Another example is Li₂La₂Ti₃O₁₀, with a bandgap of 3.64 eV. What is the bandgap of Sr₂CdTeO₆? It is approximately 3.8 eV. The accepted value for the bandgap of SnB₂O₃F₂ is approximately 5.1 eV. Take the bandgap of SrTi(PO₄)₂ to be 3.6 eV. The bandgap is 5.4 eV in zinc orthosilicate, against 3.15 eV in Sr0.93La0.07TiO3. Neodymium stannate is characterized by a bandgap of approximately 3.5 eV. Tetravanadium heptoxide possesses a bandgap of 0.15 eV. The conduction band of lithium orthophosphate lies 8.0 eV above its valence band. Sr₂Mg(BO₃)₂ exhibits a bandgap of 7.21 eV.